ThSeO exhibits a band gap of around 1.65 eV.

Ba3GeO's band gap is about 0.58 eV.